## CaO (Fm-3m, powder, 295 K): Cd-O nearest-neighbour bond length in rock-salt CaO with 20% of the Ca replaced by Cd, at room temperature
Lab-measured results
value: 2.38 A

## Cs (Im-3m, 300 K): Cubic lattice constant of fcc caesium (Cs-II, formed from bcc Cs under pressure) at 40 kbar and 27 °C; not a zero-pressure value
Lab-measured results
value: 5.984 A

## W2C (P-31m): Lattice constant c of the metastable orthorhombic (zeta-Fe2N type, Pbcn) form of W2C at room temperature; c is about sqrt(3) times a of the hexagonal tungsten sublattice, and corresponds to a of the P-31m form
Lab-measured results
value: 5.181 A

## ScN (Fm-3m, film, 130 nm, along c): Out-of-plane lattice constant of an epitaxial ScN(001) film after carbon-ion implantation (about 1e15 cm-2, 35 keV), expanded from 4.50 A before implantation. The authors place most of the carbon on N sites but ascribe the expansion to interstitial-carbon defect complexes
Lab-measured results
value: 4.56 A